formula, source, value [1e-5 1/K]
"CsCl (Pm-3m, 843 to 863 K): Mean linear thermal expansion coefficient of CsCl after it changes to the rocksalt (NaCl-type) structure, between 570 and 590 degC (error about 10%). It is lower than that of the CsCl-type phase just below the transition (6.6e-5 /K); the CsCl-type phase has 4.78e-5 /K between 50 and 150 degC", lab-measured, 5.1
"MgO (Fm-3m, polycrystal): Thermal expansion coefficient (±0.8) of rock-salt MgO with 68% of the Mg replaced by Zn, measured under 4.4 GPa at high temperature (above the solid solution's formation, at most 1500 K). Positive means expansion on heating. The source calls it linear, but its size is that of a volume coefficient, as is the 4.07e-5 1/K it quotes for pure MgO", lab-measured, 6.3
"ZnO (P63mc, 295 K): Volume thermal expansion coefficient of unchanged wurtzite ZnO at room temperature and ambient pressure (positive = expands on heating), the reference for the change to rocksalt ZnO, whose coefficient is about three times higher", lab-measured, 1.57
"MgO (Fm-3m, polycrystal): Thermal expansion coefficient (±0.3) of rock-salt MgO with 17% of the Mg replaced by Zn, measured under 4.4 GPa at high temperature (above the solid solution's formation, at most 1500 K). Positive means expansion on heating. The source calls it linear, but its size is that of a volume coefficient, as is the 4.07e-5 1/K it quotes for pure MgO", lab-measured, 4.9